The energy gap of AuGa2 is 0 eV, as it is metallic.

CuGaS0.5Se1.5 is a semiconductor whose energy gap is 1.87 eV.